Experimental results

composition, source, unit cell
Yb2Zn17 (R-3m), measured, "a = 9.034 Å, c = 13.213 Å, 16.38 Å³ per atom"
UB12 (Fm-3m), measured, a = 7.473 Å
"C4N4S3 (Pbcn, 293 K)", measured, "a = 3.897 Å, b = 16.881 Å, c = 10.91 Å"
Sn4Pt (Ccce), measured, "a = 6.426 Å, b = 11.381 Å, c = 6.397 Å, 23.39 Å³ per atom"